As measured, SrZrO3 (Pnma, powder, orthorhombic perovskite, 298.15 K) is found to have a formation enthalpy of -1770 kJ/mol.
As measured, SnO2 (P42/mnm, rutile) is found to have a formation enthalpy of -577 kJ/mol.
TiAl (P4/mmm) was studied experimentally, and its formation enthalpy equals -80 kJ/mol.
As measured, SrH2 (Pnma, 298 K) is found to have a formation enthalpy of -180 kJ/mol.
ScB2 (P6/mmm, 298 K) was studied experimentally, and its formation enthalpy equals -307 kJ/mol.
As measured, AlF3 (R-3c, 298.15 K) is found to have a formation enthalpy of -1510 kJ/mol.
As measured, ZnSb (Pbca, orthorhombic Pbca) is found to have a formation enthalpy of -14 kJ/mol.
Nd2O3 (P-3m1, powder, 298.15 K) was studied experimentally, and its formation enthalpy equals -1810 kJ/mol.